Another example is K2La2Ti3O10, with an energy gap of around 3.6 eV. LaMgNi4 has no energy gap: it is a metal.